Some typical values of the energy gap are 2.53 eV for SiH0.8O0.1Cl0.1, 1.69 eV for Cu2PbSiS4, 2.88 eV for BaGa2SiSe6 and 0.15 eV for ReSi1.75.